Table 5. Band gap of some solids
Material	$E_g$ (eV)
LuGe₂	0
Lu₂EuSe₄	1.7
Cu₃LuS₃	1.5
Lu₂NiMnO₆	1.56